Consider Cs₂InAgBr₆, which has a bandgap of 2.36 eV.

Eg(CsSnCl2.7Br0.3) = 2.71 eV.